La₂TiZnO₆ is characterized by a band gap of 3.9 eV. The accepted value for the band gap of Na₂ZnGe₂S₆ is around 3.25 eV. SrZnSnSe₄ possesses a band gap of 2.14 eV. Consider LaZn₃P₃, which has a band gap of 0.4 eV. BaZnSnSe₄ has a band gap of 1.88 eV. Consider Cd0.908Zn0.092Te, which has a band gap of 1.56 eV. The accepted value for the band gap of zinc tin trioxide (ZnSnO₃) is approximately 3.5 eV. Another example is CsZnGdTe₃, with a band gap of 2.12 eV. For Ru₂UZn₂₀, the band gap is zero. Zinc metatitanate (ZnTiO₃) is characterized by a band gap of 3.1 eV.